Laboratory data

- TlInS2 (R-3m): Temperature of the treatment at 30 kbar in which rhombohedral R-3m TlInS2-II transforms to hexagonal P63/mmc TlInS2-III. It is not an equilibrium transition temperature: the R-3m form was metastable at all pressures and temperatures studied, and the P63/mmc form is the low-temperature form at normal pressure: value (measured) 400 degC
- VO2 (P42/mnm, film): Insulator-to-metal transition temperature (V-V paired monoclinic to rutile) on heating, in a uniformly co-sputtered film with 2.7% of V replaced by Ta (39.8 degC on cooling); lowered from 62-66 degC on heating in comparable undoped films, though by less when less oxygen is supplied during deposition: value (measured) 49.9 degC